Experimental results

| composition | thermal conductivity [W/(m K)], lab-measured |
|---|---|
| Yb(CdSb)2 (P-3m1, subtracted, 295 K) | 1.8 |
| Al0.32Ga0.68N (P63mc, film, 423 nm, 295 K) | 11.2 |